TlErP2Se6 is characterized by a band gap of approximately 2.13 eV. ErNi0.96Sb has a 0.1 eV band gap. ErAgGe has a band gap of 0 eV. It is a metal. CdEr2S4 (E_g = 1.8 eV) is a semiconductor. Erbium chromite (ErCrO3) is a wide-gap material. Its band gap is around 3.28 eV. What is the band gap of ErV2BiO8? It is around 2.63 eV. ErPdSb (E_g = 0.28 eV) is a narrow-gap material. ErMo6S8 has no band gap: it is a metal. ErB4Rh4 is metallic, so its band gap is 0 eV. The band gap of DyV2BiO8 is about 2.66 eV.